Cu0.7Zn0.3 is metallic, so its band gap is 0 eV.

Take the band gap of Ca(ZnSb)2 to be around 0.26 eV.

The band gap of zinc telluride (ZnTe) is 2.26 eV.

MgZn has a band gap of 0 eV. It is a metal.

NdZnAsO has a band gap of around 1.9 eV.

What is the band gap of Li0.2Zn0.8Ge1.2Ga0.8N3? It is about 3.16 eV.

Ba2La2Zn(WO6)2 has a wider band gap (3.75 eV) than Cu2ZnSn0.5Si0.5S4 (1.7 eV).

What is the band gap of zinc monoantimonide? It is 0.56 eV.

$E_g$(zinc silicate) = 5.4 eV.